How wide is the band gap in Li3SrMnN3? It's about 1.11 eV. LiNb0.94Ta0.06O3 is characterized by a band gap of 3.87 eV. Li6PS5I is a wide-gap material with a band gap of approximately 3.91 eV. Li2O has a wider band gap (8.0 eV) than Li2ZnGeSe4 (2.5 eV). What is the band gap of Li2SrGeS4? It is about 3.75 eV.